{"formula": "BaF2 (Fm-3m, at 632.8 nm): Piezo-optic constant q44 at 632.8 nm: change of 1/n^2 for light polarised along the stress minus that across it, per unit uniaxial stress (tension positive). Measured with stress along [111]; by cubic symmetry the same constant gives the birefringence for stress along [110] viewed along [001]", "source": "experimental", "value [1e-12 1/Pa]": 0.95}